Cu₂NiSnSe₄ exhibits an energy gap of 1.1 eV.

Going from Bi₂Te₂Se to CsCdCeSe₃, the energy gap rises from 0.3 eV to 2.4 eV.

CrSbSe₃ is a semiconductor. Its energy gap is 0.7 eV.